FeAgP2O7 (P21/c, 293 K) | measured | unit cell 11.80 Å³ per atom
FeS (P-62c) | measured | unit cell a = 5.965 Å, c = 11.757 Å, 15.10 Å³ per atom
La0.75Sr1.25MnO4 (I4/mmm, 295 K) | measured | unit cell a = 3.846 Å, c = 12.676 Å
TlAsS2 (P21/c) | measured | unit cell 25.76 Å³ per atom
MgCr1.7Rh0.3O4 (Fd-3m, cubic spinel solid solution, 300 K) | measured | unit cell a = 8.368 Å
FeS2 (Pa-3) | measured | unit cell a = 5.419 Å
Ti2AlC (P63/mmc) | measured | unit cell a = 3.062 Å, c = 13.668 Å
Mn2Sb (P4/nmm, powder, 295 K) | measured | unit cell a = 4.077 Å, c = 6.545 Å